Table 5. Bandgap of some solids
Material	$E_g$ (eV)
cysteine	4.68
HfS1.36Se0.64	1.66
Ba₃Fe₂O₅Cu₂S₂	1.03
Y6Ge2.5S14	1.71
Zn₃In₂S₆	2.81
FePS	0.25
copper tantalum sulfide (Cu₃TaS₄)	2.75
BaHf0.176Zr0.824S3	1.88
(K₃I)SmB₁₂(GaS₄)₃	2.35
Pb₇S₂Br₁₀	2.0